compound, source, bulk modulus [GPa]
Sc2O3 (Ia-3), measured, 188
CaIrO3 (Pnma), measured, 198